Some typical values of the band gap are 0 eV for Ti2GeC, 0.39 eV for Gd2CCl2, 2.5 eV for Al4SiC4, 2.08 eV for C18H10Cl2O2S2, 2.52 eV for C30H38N2O2S2, 0 eV for LaNiC2, 2.5 eV for Ag2CO3, 2.49 eV for C7H8N2O2, 2.55 eV for K2PdC2 and 3.9 eV for C14H10.